GePt is a metal, with no band gap.

With a band gap of 3.61 eV, Sr₁₈Ge₉O₅S₃₁ is a wide-gap material.